Experimental results

compound, source, value [kOe]
"Sc(Fe3Ge2)2 (R-3m, polycrystal, 295 K): Magnitude of the magnetic hyperfine field at the Fe nuclei in antiferromagnetically ordered ScFe6Ge4 at room temperature (a single Mössbauer sextet, so all Fe sites alike)", experimental, 191
"Cr2HgS4 (Fd-3m, polycrystal, 5 K): Approximate onset field of the metamagnetic transition (antiferromagnetic to field-polarised ferromagnetic) of HgCr2S4 at 5 K under 5 kbar of hydrostatic compression, up from 1 kOe at zero pressure", experimental, 2